The gap in CsPbBr1.2Cl1.8 amounts to about 2.65 eV. PbCO3 is a wide-gap material with a gap of about 4.4 eV. PbS0.5Se0.5 is characterized by a gap of approximately 0.33 eV. The gap in PbSeO4 amounts to approximately 4.3 eV.